| formula | unit cell, experimental |
|---|---|
| Fe (Im-3m, 10 K) | a = 2.855 Å, 11.64 Å³ per atom |
| As2S3 (P21/c, powder, monoclinic layered orpiment) | a = 4.22 Å, b = 9.57 Å, c = 11.46 Å |
| MnV (Im-3m) | a = 2.929 Å |
| BeO (P63mc) | a = 2.698 Å |
| C14H10MnN6Ni (C2/m, 153 K) | 12.48 Å³ per atom |
| Bi2H42C12N4Cl10O3 (C2, 298 K) | 11.95 Å³ per atom |
| InTeBr (P21/c) | 34.31 Å³ per atom |
| KCO3 (P21/c) | 15.33 Å³ per atom |
| AgO (P21/c) | 13.33 Å³ per atom |
| EuGaO3 (Pnma, 295 K) | b = 7.628 Å |
| UPSe (P4/nmm) | a = 3.951 Å, c = 8.185 Å, 21.30 Å³ per atom |
| BiAsO4 (P21/c) | 13.35 Å³ per atom |
| FeGe (P6/mmm, hexagonal B35 (CoSn-type) kagome, undistorted 1x1x1, 300 K) | a = 4.995 Å, c = 4.053 Å |
| K2Pr4Cl9O2 (P21/m) | 25.20 Å³ per atom |
| Tb0.5La0.5Cu2 (Imma, 300 K) | a = 4.381 Å, b = 7.057 Å, c = 7.416 Å |
| Cs3Cr2Br9 (P63/mmc, 296 K) | a = 7.514 Å, c = 18.768 Å |